Experiment gives YF3 (Pnma, 298.15 K) a standard entropy of 89 J/(mol K).